Be22Mo
Band gap: 0 eV

La2MoO6
Band gap: 3.65 eV